| Compound | Bandgap (eV) |
|---|---|
| Dy₄Ti(SeO)₄ | 0.31 |
| HfSe₃ | 1.02 |
| TlSe | 0.74 |
| Cu₆GeWSe₈ | 1.59 |